What is the band gap of Nb₄N₃? It has none, as it is a metal. The band gap of NbAs₂ is 0 eV, as it is metallic. For SbNbO₄, Eg = 3.1 eV. Nb₃Rh is a metal, with no band gap.